Some typical values of the band-gap energy are 0.86 eV for Ge0.8Si0.2, 1.92 eV for RbTaGeS5, 0 eV for Ge13Lu3Ru4, 2.49 eV for Cu1.10Ga1.09Ge0.91S4, 1.71 eV for KEuGeS4, 2.24 eV for Cu0.675Ga0.62Ge0.365S2, 0 eV for Ca3Ir4Ge13, 2.41 eV for Li2PbGeS4, 5.27 eV for Ge(SeO3)2 and 1.84 eV for K2EuGeSe5.